Measured properties

formula, source, smallest direct gap [eV]
"AgBiI4 (Fd-3m, UV-vis absorption)", experimental, 1.8